Experimental results

Experiment gives TbCo4Al (P6/mmm, 4 K) a saturation moment per atom of 0.6833 μB.